composition	heat capacity (lab-measured) [J/(mol K)]
NpO2 (Fm-3m, 298.15 K)	66.21
WO2 (P21/c, 298.15 K)	56.1
BaRh2As2 (I4/mmm, tetragonal ThCr2Si2 type, 300 K)	120
CeRh2Ga2 (P4/nmm, polycrystal, 300 K)	126
Al2SiO5 (Pnnm, 298.15 K)	122.6
PH6NO4 (I-42d, 303 K)	136.9
Cs (Im-3m, 298.15 K)	32.2
CrF3 (R-3c, 298.15 K)	78.72
CuS (P63/mmc, 298.15 K)	47.8
Pr2Hf2O7 (Fd-3m, powder, cubic pyrochlore, 300 K)	228
YCl3 (C2/m, 298.15 K)	98.4
La2Hf2O7 (Fd-3m, 298.15 K)	229.4
MnCl2 (R-3m, 298.15 K)	72.9
As4S4 (C2/c, 298.15 K)	188.1
PbSe (Fm-3m, 298.15 K)	50.2
NiBr2 (R-3m, 302.95 K)	75.54
NaHF2 (R-3m, 298.15 K)	75
SiO2 (P3121, 298.15 K)	44.4
TiCl3 (R-3, 298.15 K)	97.2
Tm2O3 (Ia-3, 298.15 K)	116.7
CsF (Fm-3m, 298.15 K)	51.1
Ce2GaRh2 (C2/c, polycrystal, 295 K)	120
Mg (P63/mmc, 298.15 K)	24.9
Zn4Si2H4O10 (Imm2, powder, 298.15 K)	324